Bandgap
- La5Cu6O4S7: 2.0 eV
- BaScCuS3: 2.06 eV
- Pb2GeS4: 2.29 eV
- CsLaGeS4: 3.6 eV
- CuAlS2: 3.5 eV
- Sr2MnGe2OS6: 3.2 eV